MoIr has a bandgap of 0 eV. It is a metal. What is the bandgap of IrAs2? It is 1.0 eV. IrMn3 has a bandgap of 0 eV. It is a metal. Ga0.832In0.168As0.134Sb0.866 is a semiconductor with a bandgap of about 0.56 eV. CuGa0.25In0.75Se2's bandgap is 1.13 eV. CuCd2InSe4 is characterized by a bandgap of 1.05 eV. CeRhIn5 is a metallic conductor, and has no bandgap. Ga1.4In0.6O3 exhibits a bandgap of around 3.98 eV. InSb is known to have a bandgap of 0.17 eV. Eg(In2Te3) = 1.0 eV.